Table 6. Bandgap of some solids
Material	$E_g$ (eV)
LiGaSiS4	4.11
Ba2GaSe4	1.63